With a bandgap of 2.3 eV, Al0.9In1.1Se3 is a semiconductor.

La₃In is a metal, with no bandgap.

It takes about 1.34 eV to lift an electron across the bandgap of Cu0.8Ag0.2In5S8.

For cadmium thioindate, $E_g$ = 2.28 eV.